The bandgap is 2.7 eV for Cd3PCl3, 1.72 eV for MnCd4Te5, 3.44 eV for CdGa2S4, 4.75 eV for Rb2Cd(SeO3)2, 2.67 eV for CsCdTbSe3, 2.02 eV for CdP2, 2.92 eV for Na6CdS4, 1.0 eV for CdP4, 2.2 eV for K2CdSnS4 and 2.8 eV for Tl4CdI6.